Forbidden gap
- CsGeI3: 1.6 eV
- Sr2ZnGe2O7: 4.31 eV
- MnZn(GeN2)2: 2.6 eV
- RbGeCl3: 3.9 eV
- Cu0.735Ga0.71Ge0.285S2: 2.11 eV
- Ge0.825Sn0.175: 0.38 eV